RhY3 is metallic, so its band gap is 0 eV. RhAsS is a semiconductor. Its band gap is around 1.2 eV. CeRhIn5 is a metallic conductor, and has no band gap. Another example is BiRhO3, with a band gap of 1.3 eV.